{"formula": "CeSb (Fm-3m, magnetically ordered phases, for Ce)", "source": "lab-measured", "ordered moment [μB]": 2}